Experimental results

formula & method & unit cell \\
\hline
Na2P2H12C2NClO8 (P21/m, 298 K) & experiment & 10.29 Å³ per atom \\
NaYbS2 (R-3m) & experiment & a = 3.901 Å, c = 19.736 Å \\